Reported measurements

## InAs (F-43m): Decrease of the InAs band gap per 1% of the As atoms replaced by N (x = 0.01 in InAs1-xNx), approximate slope for x from 0 to 0.0088; a positive value means the gap narrows
Measured results
value: 60 meV per 1% N